Table 5. Band gap of some solids
Material	E_g (eV)
TlGaS2	2.45
Eu3S4	1.7
Pb14As6S23	1.38
CdSnSBr2	2.72
ZnEuGeS4	2.26
La3Ge2S8I	3.1
SrCdGeS4	2.6
CaS	4.4
Ag2GeS3	1.98
Fe2GeS4	1.36